Table 3. Bandgap of some solids
Material	$E_g$ (eV)
Ba2MgMoO6	2.7
holmium orthochromite	3.29